LiGaS2 is a wide-gap material whose bandgap is 4.15 eV.

Take the bandgap of Li2O2 to be 3.0 eV.

Li2ZnSnS4 is a semiconductor with a bandgap of 2.87 eV.

Cs2LiYCl6 is known to have a bandgap of 7.5 eV.

Another example is LiNb0.11Ta0.89O3, with a bandgap of about 4.01 eV.

Take the bandgap of Li3TaO4 to be approximately 4.65 eV.

LiInSe2 is a semiconductor whose bandgap is approximately 2.86 eV.

Consider LiInTe2, which has a bandgap of around 1.5 eV.

Li2CuMo2O8 has a 1.54 eV bandgap.

For Li3Bi, the bandgap is 0.7 eV.